What is the band gap of Be5Ir? It has none, as it is a metal. For TiIrSb, E_g = 2.4 eV. Ta3Ir is a metallic conductor, and has no band gap. IrP2 is a semiconductor. Its band gap is around 1.1 eV.